It takes approximately 2.28 eV to lift an electron across the energy gap of Cd2GaAgS4. AgBr0.75I0.25 is a semiconductor with an energy gap of 2.45 eV. The energy gap is 3.13 eV in AgAlS2, against 2.43 eV in Ag3PS4. Ag is a metal ($E_g$ = 0 eV). CdAg2(PS3)2 is a semiconductor. Its energy gap is approximately 2.49 eV.